Table 4. Gap of some solids
Material	Eg (eV)
TlBiP2S6	1.81
Mg3Sb1.5Bi0.5	0.28
trilithium bismuthide (Li3Bi)	0.7
BiAgOS	1.5
Bi2TeSe2	0.25
bismuth titanate	3.1